The valence and conduction bands of Cs2PdBr6 are separated by around 1.6 eV. With a band gap of 2.42 eV, CsAgCdS2 is a semiconductor. The valence and conduction bands of Cs2HfCl6 are separated by about 5.6 eV. CsZnYSe3's band gap is 2.41 eV.